Energy gap
- SrY₂O₄: 6.1 eV
- Sr₂GeGa₂S₆O: 3.15 eV
- Sr₁₈Ge₉O₅S₃₁: 3.61 eV
- Na₂SrGeS₄: 3.8 eV
- SrHgGeSe₄: 2.42 eV
- Sr₂SnS₅: 2.38 eV